CsNi₂Se₂ is a metallic conductor, and has no bandgap. Cu2GeS2.4Se0.6 (Eg = 1.57 eV) is a semiconductor. BaSe exhibits a bandgap of 3.7 eV. Consider SnSe0.7Te0.3, which has a bandgap of around 0.64 eV. ThSeO is a semiconductor whose bandgap is 1.65 eV. The conduction band of Sr₂GaO₃CuSe lies 1.86 eV above its valence band. It takes about 1.37 eV to lift an electron across the bandgap of Ba2As1.25Bi0.75Se5. The accepted value for the bandgap of Na₂GeSe₃ is 2.6 eV. Cu2.03Zn1.04Ge0.66Si0.31Se4's bandgap is 1.47 eV. K₂HgSnSe₄ is characterized by a bandgap of 2.01 eV.